Experimental results

Q: What melting point has been measured for C6H6O7 (P212121)?
A: 451 K.

Task: give the experimental result for Th2Pd (I4/mcm).
Answer: melting point 1440 K

Q: What melting point has been measured for Na (Im-3m)?
A: 371 K.

Q: What melting point has been measured for CuSbS2 (Pnma)?
A: 826 K.

Q: What melting point has been measured for LiGaBr4 (P21/c, powder)?
A: 477 K.

Q: What melting point has been measured for ErAu (Pm-3m)?
A: 1980 K.

Q: What melting point has been measured for HfC0.94 (Fm-3m)?
A: 4230 K.

Q: What melting point has been measured for BaP3 (P21/c)?
A: 1100 K.

Q: What melting point has been measured for Ti (Im-3m)?
A: 1940 K.

Task: give the experimental result for HfNiSn (F-43m).
Answer: melting point 1760 K

Task: give the experimental result for YZn (Pm-3m).
Answer: melting point 1380 K

Task: give the experimental result for SbI3 (R-3).
Answer: melting point 444 K

Q: What melting point has been measured for Sm2O3 (Im-3m)?
A: 2610 K.

Q: What melting point has been measured for C22H7F5O2S3 (P21/c)?
A: 512 K.

Q: What melting point has been measured for Cl (Cmce)?
A: 172 K.

Q: What melting point has been measured for K0.34Cs0.66Cl (Fm-3m)?
A: 873 K.

Q: What melting point has been measured for CH3Cl (Cmc21)?
A: 176 K.

Q: What melting point has been measured for CsCu2Cl3 (Cmcm, powder)?
A: 543 K.

Task: give the experimental result for KH3F4 (R-3c).
Answer: melting point 339 K

Q: What melting point has been measured for TeCl4 (C2/c)?
A: 497 K.

Task: give the experimental result for ZrMn2 (P63/mmc).
Answer: melting point 1760 K

Q: What melting point has been measured for KCaI3 (Cmcm)?
A: 797 K.

Q: What melting point has been measured for Ni3B (Pnma)?
A: 1440 K.

Q: What melting point has been measured for C8H13NO3 (P-1)?
A: 365 K.

Q: What melting point has been measured for LaCl3 (P63/m)?
A: 1130 K.

Task: give the experimental result for PtTe2 (P-3m1).
Answer: melting point 1420 K

Task: give the experimental result for TiBr4 (Pa-3).
Answer: melting point 312 K

Q: What melting point has been measured for BaGe4O9 (P321)?
A: 1660 K.

Q: What melting point has been measured for Cu2HgSnS4 (I-42m, polycrystal)?
A: 1120 K.

Task: give the experimental result for C6Cl4O2 (P21/c).
Answer: melting point 568 K

Q: What melting point has been measured for C2N2Se3 (Pnma, powder)?
A: 407 K.

Task: give the experimental result for Ba2As1.25Bi0.75Se5 (P21).
Answer: melting point 1050 K